LaRh5 has no band gap: it is a metal. The valence and conduction bands of La5Cu6.33O4S7 are separated by 2.0 eV. What is the band gap of LaPt2? It has none, as it is a metal. For La, the band gap is zero. La3Pt4 is a metallic conductor, and has no band gap. LaTe3 is a metal, with no band gap.